Some typical values of the band gap are 3.33 eV for Pb2BO3Br and 1.96 eV for Ga0.995B0.005Se.